The valence and conduction bands of Mg2NiH4 are separated by 1.68 eV. For Ce7Ni3, the bandgap is zero. La2NiO4 has a bandgap of approximately 4.0 eV. Ni3Th7 is a metallic conductor, and has no bandgap. For NiWO4, the bandgap is 2.97 eV. LiNiO2 ($E_g$ = 0.4 eV) is a narrow-gap material. HoNi0.92Sb is known to have a bandgap of approximately 0.15 eV. The bandgap of Ni3Ga is 0 eV, as it is metallic. LaNiO3 has no bandgap: it is a metal. For AlNiU, the bandgap is zero.